Ag2In2SiSe6
Band gap: 1.68 eV

AgBr
Band gap: 2.6 eV